CeZn has a band gap of 0 eV. It is a metal.

ZnCN2's band gap is 4.32 eV.